| Crystal | E_g (eV) |
|---|---|
| U3Cu3Sn4 | 0 |
| Cu2BaSnSeS3 | 1.8 |
| CsSnBr2.01Cl0.99 | 2.1 |
| Li2MnSn3S8 | 1.28 |
| CdSnSBr2 | 2.72 |
| tin monoxide | 0.7 |